What is the band gap of Nb₂InC? It has none, as it is a metal.

The band gap of Nb0.6Ru0.4 is 0 eV, as it is metallic.

Take the band gap of Lu₃NbO₇ to be 3.8 eV.

NbO₂F is characterized by a band gap of about 3.2 eV.

NbSi₂ is a metal (Eg = 0 eV).

LiNb0.94Ta0.06O3 possesses a band gap of 3.87 eV.

Nb₃Te is a metal, with no band gap.

The band gap of NbS₂ is 0 eV, as it is metallic.

Nb₃Se₁₂I is characterized by a band gap of around 0.2 eV.

The band gap of Nb₃Br₈ is around 0.37 eV.